Task: give the experimental result for BaCuCO3F2 (Pbcm).
Answer: unit cell a = 4.89 Å, b = 8.53 Å, c = 9.58 Å, 12.5 Å³ per atom

Q: What unit cell has been measured for AgC6O4N4H6Cl (P-1, 298 K)?
A: 11.5 Å³ per atom.

Task: give the experimental result for CuSn2Au (P-3m1).
Answer: unit cell a = 4.26 Å, c = 5.27 Å

Task: give the experimental result for K2CeP2O8 (I41/amd).
Answer: unit cell a = 7.03 Å, c = 16.68 Å, 15.9 Å³ per atom

Task: give the experimental result for Rb7Sb3Cl16 (P-62m, hexagonal, zero-dimensional, with disordered dimer layers, 300 K).
Answer: unit cell a = 12.98 Å, c = 34.25 Å

Q: What unit cell has been measured for Sn0.932Pd2.856Ag0.212 (Pm-3m)?
A: a = 3.98 Å.

Q: What unit cell has been measured for CsScCl3 (P63/mmc)?
A: a = 7.35 Å, c = 6.04 Å, 28.3 Å³ per atom.

Q: What unit cell has been measured for AsS (P21/c, 293 K)?
A: 25.0 Å³ per atom.

Task: give the experimental result for C6H5O3N (P21/c, 120 K).
Answer: unit cell 9.9 Å³ per atom

Q: What unit cell has been measured for ThMo2Si2C (P4/mmm, tetragonal CeCr2Si2C-type, 300 K)?
A: a = 4.23 Å, c = 5.36 Å.

Task: give the experimental result for CaBePO4F (P21/c).
Answer: unit cell 11.3 Å³ per atom

Task: give the experimental result for Y2CrCoO6 (Pnma, 295 K).
Answer: unit cell c = 5.2 Å